Cs2SnBr4.25Cl1.75
Energy gap: 3.33 eV

DyOCl
Energy gap: 5.72 eV

K2PdCl4
Energy gap: 1.83 eV

CsPbBr1.8Cl1.2
Energy gap: 2.53 eV

WO2Cl2
Energy gap: 2.8 eV

Ba1.724H2.447Cl
Energy gap: 3.1 eV

NiCl2
Energy gap: 4.7 eV

KCo2As2
Energy gap: 0 eV

CoCr2O4
Energy gap: 2.5 eV

C2CoTh
Energy gap: 0 eV